| Crystal | $E_g$ (eV) |
|---|---|
| Gd4Sb3 | 0 |
| KSbP2S6 | 2.9 |
| LaSbSe2O | 1.0 |
| SbTa3 | 0 |
| GaAs0.2Sb0.8 | 0.68 |
| TaSb2 | 0 |
| Ga0.2In0.8Sb | 0.23 |
| Sb2Os | 0.2 |
| Sb2PbO6 | 3.54 |
| USb | 0 |